Tl7Sb2 is a metal, with no bandgap.

For InSbMoO6, the bandgap is 2.9 eV.